Eu₄O₄Se₃ is a semiconductor with a gap of 1.26 eV. YSeBO₂ possesses a gap of 3.45 eV.